EuCuAs is a metal, with no bandgap. Cu₃TiO₄ possesses a bandgap of around 2.15 eV. CuBr is a semiconductor whose bandgap is around 2.99 eV. Take the bandgap of ZnCu1.6Ag0.4SnSe4 to be around 0.95 eV. The accepted value for the bandgap of La₂CuSbS₅ is 2.06 eV. What is the bandgap of Ti0.995Cu0.005O2? It is 3.17 eV.